E_g(magnesium ditantalate) = 4.28 eV.

Nickel orthovanadate (Ni3V2O8) has a 2.29 eV bandgap.

Take the bandgap of Y2Ta2O5N2 to be 2.2 eV.

Consider Li2ZrTeO6, which has a bandgap of 4.06 eV.

For Y2O2Bi, the bandgap is zero.

The accepted value for the bandgap of tetrapotassium hexaniobate (K4Nb6O17) is 3.3 eV.

It takes about 3.5 eV to lift an electron across the bandgap of CsNbWO6.

Holmium orthovanadate exhibits a bandgap of 3.79 eV.

What is the bandgap of Cu2WO4? It is 1.97 eV.

The conduction band of LaOCuS lies around 3.1 eV above its valence band.